What is the band gap of K2BaP2S6? It is 4.1 eV. Magnesium diboride (MgB2) is a metallic conductor, and has no band gap. What is the band gap of AlSnBO4? It is 3.73 eV. For B4Ru4Sc, the band gap is zero. For manganese diboride, the band gap is zero. Cr5B3 has a band gap of 0 eV. It is a metal. Triboron silicide has a band gap of around 2.0 eV. The band gap in K3Ta3B2O12 amounts to 4.0 eV. What is the band gap of Bi2ZnOB2O6? It is approximately 3.03 eV. YMoB4 has a band gap of 0.28 eV.